It takes 3.2 eV to lift an electron across the bandgap of FeC₂(SN)₂. Take the bandgap of KSrCO₃F to be around 6.36 eV. Consider Na₂H₃C₃N₃O₄, which has a bandgap of 5.06 eV. The bandgap of Na₂FeH₄C₅(N₂O)₃ is approximately 2.45 eV.